Sr2MoO4 has no band gap: it is a metal. For SrPt2As2, the band gap is zero. For Sr2ZnTeO6, Eg = 4.14 eV. Another example is Sr(RuO3)2, with a band gap of 0.4 eV. SrOs4Sb12 is a metallic conductor, and has no band gap. Consider Sr4V2(Se2O7)3, which has a band gap of around 2.66 eV.